NdZnAsO has a 1.9 eV band gap. CsNdNb2O7 is known to have a band gap of 3.64 eV. The accepted value for the band gap of KTiNbO5 is around 3.6 eV. The band gap of CuNbO3 (monoclinic) is about 2.0 eV.